Values from experiment

According to lab measurements, MnSnPd2 (Fm-3m) has a unit cell of a = 6.383 Å, 16.25 Å³ per atom.

According to lab measurements, CaMgGe (Pnma) has a unit cell of b = 4.42 Å, c = 8.34 Å.

According to lab measurements, Li7MnN4 (P-43n, 293 K) has a unit cell of a = 9.56 Å, 9.10 Å³ per atom.

According to lab measurements, BaZn0.333Nb0.667O3 (Pm-3m) has a unit cell of a = 4.092 Å.

In the laboratory, Gd0.7Sm0.3MnSi (P4/nmm) shows a unit cell of a = 4.013 Å, c = 7.172 Å.

In the laboratory, Ge3Bi2Te6 (R3m, powder) shows a unit cell of a = 4.273 Å.

According to lab measurements, BaRuO3 (R-3m, 9-layer polytype, 90 K) has a unit cell of a = 5.737 Å, c = 21.593 Å.

In the laboratory, Mn0.95W0.05CoGe (P63/mmc, 295 K) shows a unit cell of a = 4.073 Å, c = 5.287 Å.

According to lab measurements, CaMgSi2O6 (C2/c) has a unit cell of 10.97 Å³ per atom.

In the laboratory, CaH12Cl2O6 (P321) shows a unit cell of a = 7.876 Å, c = 3.954 Å, 10.11 Å³ per atom.

According to lab measurements, C4H4AlBr3N2 (C2/c, 123 K) has a unit cell of a = 11.232 Å, b = 6.702 Å, c = 11.837 Å.

In the laboratory, Ta2AlC (P63/mmc, powder) shows a unit cell of c = 13.863 Å.

In the laboratory, PtSe2 (P-3m1) shows a unit cell of a = 3.728 Å, c = 5.031 Å, 20.18 Å³ per atom.

In the laboratory, LaTaO4 (P21/c) shows a unit cell of 13.63 Å³ per atom.

In the laboratory, K3ScP2O8 (P-3, 293 K) shows a unit cell of a = 9.43 Å, c = 7.629 Å, 13.99 Å³ per atom.

In the laboratory, BaTi0.875Nb0.125O3 (Pm-3m, cubic perovskite (average structure), 15 K) shows a unit cell of a = 4.008 Å.